Table 5. Band gap of some solids
Material	E_g (eV)
Ga0.2In1.8Se3	1.98
CuGa3S5	2.4
Li0.95Zn0.05Ge1.95Ga0.05N3	3.81
GaInO3	3.3